UIr2Zn20
Forbidden gap: 0 eV

TaIrSn
Forbidden gap: 2.4 eV